Experimental results

composition, source, bulk modulus [GPa]
NaBr (Fm-3m), experimental, 21
"Zn(CN)2 (Pn-3m, powder, cubic, head-to-tail disordered cyanide, 75 K)", experimental, 39
"Sc0.5Zr0.5F3.5 (Pm-3m, 298 K)", experimental, 75
PuSb (Fm-3m), experimental, 68